Values from experiment

[lab-measured] NaCl (Fm-3m, polycrystal, 300 K): Cell volume of rock-salt NaCl at 8.30 GPa and 300 K relative to that at ambient pressure, V/V0 (below 1 is contraction); pressure derived from simultaneously measured sound speeds and density: value = 0.8115 1
[lab-measured] SiC (R3m, 15-layer polytype): Pressure derivative of the bulk modulus, K0' = dK/dP, of 15R-SiC, from an equation-of-state fit to the cell volume under pressure up to 35 GPa (positive: the crystal gets harder to compress as pressure rises; fitted together with K0 = 224 GPa): value = 4.3 1
[lab-measured] PdTe2 (P-3m1, powder): Pressure derivative B0' of the bulk modulus (positive means stiffening on compression), from a Birch-Murnaghan fit to the unit-cell volume up to 8 GPa at room temperature (methanol-ethanol medium, B0 = 62.9 GPa): value = 6.7 1
[lab-measured] BaO2 (I4/mmm, powder, 295 K): Mode Grüneisen parameter (B/ω)(dω/dP) at zero pressure of the Eg O2 librational mode (202 cm-1) of tetragonal BaO2, using the measured B = 105 GPa; positive means stiffening under compression: value = 4 1